The energy gap is 1.23 eV for KBiS2 (alloy), 0.2 eV for Ge(BiTe2)2, 2.62 eV for TbV2BiO8 and 2.88 eV for lead bismuth niobate (PbBi2Nb2O9).